For MnSiN2, Eg = 3.5 eV. What is the band gap of Nb2N? It has none, as it is a metal. For Zr3N4 (I-43d), Eg = 1.6 eV. Li0.2Zn0.8Ge1.2Ga0.8N3 has a 3.16 eV band gap. What is the band gap of Mo2N? It has none, as it is a metal. SrMg3SiN4 is a wide-gap material. Its band gap is around 3.9 eV.